{"formula": "Sr0.776Ca0.194La0.03SnO3 (Pnma, film, Transmission and reflection)", "source": "lab-measured", "optical gap [eV]": 4.5}
{"formula": "Cs2AgBiBr6 (Fm-3m, an indirect gap, at room temperature, from the optical absorption onset)", "source": "lab-measured", "optical gap [eV]": 1.9}
{"formula": "Sr2.97Eu0.03Al2O6 (Pa-3, host absorption edge in VUV luminescence excitation, 4 K)", "source": "lab-measured", "optical gap [eV]": 6.2}
{"formula": "Fe2O3 (R-3c, roughly, at room temperature, from the reflectance spectrum, on a powder)", "source": "lab-measured", "optical gap [eV]": 2.1}
{"formula": "Rb2LiY0.995Ce0.005Br6 (Fm-3m, host exciton peak in time-resolved luminescence excitation spectrum, 10 K)", "source": "lab-measured", "optical gap [eV]": 6.3}
{"formula": "WS2 (P63/mmc, nanostructure, Tauc plot of measured transmittance)", "source": "lab-measured", "optical gap [eV]": 1.9}
{"formula": "C14H10 (P21/c, lowest singlet exciton)", "source": "lab-measured", "optical gap [eV]": 3.1}
{"formula": "Sm4Se3O4 (Amm2, roughly, at an unstated temperature, by diffuse reflectance)", "source": "lab-measured", "optical gap [eV]": 1.9}
{"formula": "BiI3 (R-3, UV-Vis)", "source": "lab-measured", "optical gap [eV]": 1.7}
{"formula": "BN (R3m, 3-layer polytype, micro-photoluminescence, 8 K)", "source": "lab-measured", "optical gap [eV]": 5.9}
{"formula": "P2Pd3S8 (P-3m1, roughly, at 300 K, from a Tauc plot of transmittance, on an exfoliated single crystal)", "source": "lab-measured", "optical gap [eV]": 2.0}
{"formula": "Cu1.92O0.90N0.18 (Pn-3m, film, Tauc plot (direct allowed))", "source": "lab-measured", "optical gap [eV]": 2.3}